Cu3LiSn2O6
Bandgap: 2.2 eV

Pb2NbO2(SeO3)2Cl
Bandgap: 3.67 eV

NiWO4
Bandgap: 2.97 eV

YTiO3
Bandgap: 1.0 eV